[lab-measured] C (P63/mmc, few layer, 2 layers, Bernal (AB) stacked bilayer): G- sub-band shift per percent uniaxial tensile strain (not pressure): value = -31.3 cm-1/%